Some typical values of the band gap are 0 eV for Nb21S8, 3.38 eV for LiZnPS4, 2.09 eV for Ag7PbP3S12, 4.2 eV for CaGa2S4, 2.5 eV for GaS, 3.27 eV for Ba3Sc2Cu2S2O5, 0.88 eV for HfS1.81Te0.19, 2.5 eV for Ba3GeTeS4, 1.0 eV for YbS and 1.38 eV for In2FeS4.